CsZnErTe3
Band-gap energy: 2.12 eV

Er3GaS6
Band-gap energy: 3.08 eV

erbium manganite
Band-gap energy: 1.6 eV

europium monoxide (EuO)
Band-gap energy: 1.12 eV